ZnMn2O4 (Eg = 1.7 eV) is a semiconductor.

How wide is the bandgap in SmFeO3? It's about 2.06 eV.

The bandgap of Ag5IO6 is around 1.4 eV.

The bandgap of Pb2.2Sn0.8O4 (2.5 eV) is narrower than that of HoVO4 (3.79 eV).

For (Al0.17Ga0.83)2O3, the bandgap is about 4.98 eV.

Consider Bi2Zr2O7, which has a bandgap of approximately 2.27 eV.

The bandgap in V5O9 amounts to 0.2 eV.

Al4SiO8 is an insulator whose bandgap is 7.7 eV.

The valence and conduction bands of NbO2 are separated by about 0.88 eV.